Values from experiment

Experiments find that NaSbS2 (C2/c) has a unit cell of a = 8.23 Å, b = 8.25 Å, c = 6.84 Å.

Experiments find that CdO (Fm-3m, film) has a unit cell of a = 4.697 Å.

Experiment gives Ni2B (I4/mcm) a unit cell of a = 4.991 Å, c = 4.247 Å, 8.82 Å³ per atom.

Experiments find that K2MnF6 (P63mc, powder) has a unit cell of a = 5.7 Å, c = 9.24 Å.